Dilead molybdate (Pb₂MoO₅) has a wider band gap (4.25 eV) than praseodymium orthovanadate (PrVO₄) (3.06 eV). Gd₂SO₂ is a wide-gap material whose band gap is 4.6 eV. What is the band gap of barium molybdate(VI)? It is 4.43 eV.